Experimental results

## Cs2UPt3S6 (Fmmm, 101 K)
Experimental results
unit cell: a = 9.792 Å, b = 14.894 Å, c = 17.016 Å, 25.85 Å³ per atom

## LiSmAlF6 (P6322)
Experimental results
unit cell: a = 5.079 Å, c = 10.405 Å, 12.91 Å³ per atom

## BaSrZr2O6 (Imma)
Experimental results
unit cell: a = 5.869 Å, b = 8.306 Å, c = 5.901 Å

## BaCu2SnS4 (P3221, 296 K)
Experimental results
unit cell: a = 6.353 Å